| Material | Eg (eV) |
|---|---|
| NaSb3F10 | 5.0 |
| RbPbCO3F | 4.1 |
| potassium calcium trifluoride (KCaF3) | 10.86 |
| K3WO3F3 | 4.3 |